Reported measurements

CsAuBr3 (I4/mmm, tetragonal distorted perovskite, mixed-valent): structural transition from mixed-valent to single-valent phase by measurement -> value 9 GPa
PbS (Fm-3m, powder, alpha (B1) to beta (orthorhombic, CrB type B33)): onset of alpha to beta transition (phases coexist up to 6 GPa; onset also given as 2.6 GPa elsewhere in text) by measurement -> value 2.5 GPa
SiO2 (P3221): Elastic constant C11 of SiO2 in the alpha-cristobalite (P41212) structure instead of quartz (P3221), at room temperature; the value itself, not a difference by measurement -> value 59.4 GPa
Mn3Ge (P63/mmc, 300 K): Hydrostatic pressure at which the room-temperature anomalous Hall conductivity (magnitude about 40 per ohm cm near ambient pressure; current along c, field in the basal plane) falls to zero and reverses sign by measurement -> value 1.53 GPa
PtS (P42/mmc): Applied pressure at which tetragonal PtS (cooperite, P42/mmc) was observed to transform to the denser PdS-type structure (P42/m); the temperature of the experiment is not stated in the quoting source by measurement -> value 3 GPa
PbSe (Fm-3m, powder, 298 K): Hydrostatic pressure at which rock-salt PbSe begins to transform to the orthorhombic high-pressure phase PbSe-II on compression at 298 K (first appearance of its Bragg peaks) by measurement -> value 5.16 GPa
LiTaO3 (R3c, powder): Pressure above which ferroelectric R3c LiTaO3 transforms to the paraelectric orthorhombic Pnma phase on compression; the transition has a large hysteresis by measurement -> value 30 GPa
Ti2InC (P63/mmc, powder, 295 K): Resistance of the cell volume to compression: zero-pressure isothermal bulk modulus K0 = -V dP/dV, from a Birch-Murnaghan fit (K0' = 4.20) of volume against quasi-hydrostatic pressure up to 53 GPa, with no phase transition seen by measurement -> value 148 GPa